LiRh has no band gap: it is a metal.

$E_g$(Cs2LiYBr6) = 5.7 eV.

Li3Sb (hexagonal) is characterized by a band gap of 1.0 eV.

Take the band gap of LiTa3(Bi2O7)2 to be 3.5 eV.

For Li2SrMn2N2, the band gap is zero.

LiInO2 is a wide-gap material with a band gap of 4.0 eV.

What is the band gap of Li0.1Zn0.9Ge1.1Ga0.9N3? It is around 3.1 eV.

The conduction band of LiI lies about 6.1 eV above its valence band.

$E_g$(Li2SnTeO6) = 4.0 eV.

The conduction band of Li2PbGeS4 lies around 2.41 eV above its valence band.